How wide is the bandgap in samarium oxychloride? It's 4.74 eV.

Samarium (Sm) is a metal, with no bandgap.